What is the band gap of lutetium manganite? It is 1.1 eV. For MnCu2GeSe4, the band gap is approximately 1.48 eV. Eg(Zn0.12Mn0.88Ga2Se4) = 2.65 eV. Manganese monoboride has no band gap: it is a metal. Sm2Mn3Sb4S12 is characterized by a band gap of 1.5 eV. What is the band gap of LiMgVO4? It is approximately 3.43 eV. The valence and conduction bands of Mg2Ge0.4Si0.6 are separated by 0.75 eV. For magnesium titanate (MgTiO3), the band gap is around 3.7 eV. Mg3(VO4)2 is a wide-gap material. Its band gap is about 3.85 eV. Another example is MgCu2O3, with a band gap of around 1.0 eV.